CeErS3
Band gap: 1.3 eV

Ce
Band gap: 0 eV

CeB2Rh2C
Band gap: 0 eV

CsCe2CuSe4
Band gap: 1.55 eV